Reported measurements

## KHF2 (I4/mcm): Temperature of the triple point at a pressure of 29 kbar where tetragonal KHF2, the high-temperature high-pressure phase (assigned Pm3m) and the liquid coexist; an absolute temperature, not a shift
Lab-measured results
value: 451 degC

## LiTaO3 (R3c): Ferroelectric Curie temperature of undoped congruent (Li-deficient) LiTaO3, the 0 mol% reference of a series in which MgO doping raises it
Lab-measured results
value: 625.1 degC

## TiPt (Pmma, polycrystal): Martensite start temperature (cubic B2 to orthorhombic B19, on cooling) of Pt-rich TiPt with 51 at.% Pt (1 at.% excess Pt; kind of point defect not identified), against 1020 to 1025 degC listed for stoichiometric TiPt from the same study
Lab-measured results
value: 1030 degC

## LiTaO3 (R3c): Ferroelectric Curie temperature of congruent LiTaO3 doped with 2 mol% MgO (nominal, in the melt), up from 625.1 °C in the undoped congruent crystal
Lab-measured results
value: 675.2 degC

## MnAlCu2 (Fm-3m, polycrystal): Ferromagnetic Curie temperature of stoichiometric Cu2MnAl (25 at.% Mn, 25 at.% Al), the reference for alloys in which Cu replaces Mn
Lab-measured results
value: 368 degC

## Co (Fm-3m, polycrystal): Temperature at which cobalt starts to transform from hcp to fcc on heating (As) at 10 degC/min, the steady value reached after many transformation cycles (up to 100)
Lab-measured results
value: 446 degC

## GaFe3 (Fm-3m, polycrystal): Chemical ordering temperature (approximate), B2 to D03 on cooling at 2 K/min, of Fe3Ga with half of the Ga replaced by Ge (Fe75Ga12.5Ge12.5); the temperature itself, not a shift
Lab-measured results
value: 900 degC

## Na3YCl6 (P21/c, powder): Lower end of the temperature range, 100 to 180 degC, over which the R-3 phase of Na3YCl6 reverts to the monoclinic P21/c phase on heating
Lab-measured results
value: 100 degC